Measured properties

[experimental] Ag (Fm-3m, film, 4.2 K): Resistance times area added by each pair of Ag/Pd interfaces (2AR, one bilayer period, with the layers' own resistivity taken off) for current perpendicular to the layers, in sputtered multilayers of 3 nm Ag and 3 nm Pd at 4.2 K; positive means added resistance, uncertainty 0.15. The samples are sputtered stacks, not epitaxial (001) superlattices: value = 0.7 fOhm m2